Rb2PdC2's bandgap is 2.77 eV.

Pd1.5Te2 has no bandgap: it is a metal.

SrPd3O4 is a narrow-gap material whose bandgap is 0.22 eV.

SrPd2Sb2 has a bandgap of 0 eV. It is a metal.

La3Pd4Ge4 is a metallic conductor, and has no bandgap.

PdSb is a metal (E_g = 0 eV).